The band gap of LaCo₂AsN is 0 eV, as it is metallic. Another example is BN (hexagonal), with a band gap of around 5.96 eV. E_g(Mn0.55Zn0.45GeN2) = 2.6 eV. Ba₃Si₆O₁₂N₂'s band gap is approximately 5.25 eV. E_g(C₅H₆IN₃O₂) = 2.53 eV. Ca₂InN has a band gap of 0 eV. It is a metal. The conduction band of Ca₂ZnN₂ lies about 1.6 eV above its valence band. The accepted value for the band gap of Mg0.375Mn0.625GeN2 is 2.7 eV. The valence and conduction bands of calcium aluminum silicon nitride are separated by approximately 4.91 eV. For magnesium tin nitride (MgSnN₂), the band gap is 2.3 eV.